Ba2La2Zn(WO6)2
Forbidden gap: 3.75 eV

BaIn2O4
Forbidden gap: 2.8 eV

BaPb3
Forbidden gap: 0 eV

BT4
Forbidden gap: 3.7 eV